formula & method & unit cell \\
\hline
H2O (C2221) & experiment & a = 4.5 Å, b = 7.8 Å, c = 5.56 Å, 8.13 Å³ per atom \\